formula, source, unit cell
Zn2NCl (Pna21), lab-measured, c = 5.936 Å
"GeI2 (P-3m1, powder)", lab-measured, "a = 4.251 Å, c = 6.828 Å"
Cu2ZnSnS4 (I-42m), lab-measured, "a = 5.434 Å, c = 10.838 Å"
Pb0.95Fe0.07Nb1.93Ti0.05Ta0.01O6 (R3), lab-measured, "a = 10.499 Å, c = 11.553 Å"